For C₅H₆ClN₃O₂, $E_g$ = 2.87 eV. LiMgVO₄ is a wide-gap material. Its energy gap is 3.43 eV. Strontium tantalum oxynitride (SrTaO₂N) is a semiconductor with an energy gap of 2.1 eV. SRO (SrRuO₃) has an energy gap of 0 eV. It is a metal. What is the energy gap of SnPbO₃? It is 2.8 eV. CsHgNCl₂O₃ ($E_g$ = 3.1 eV) is a wide-gap material.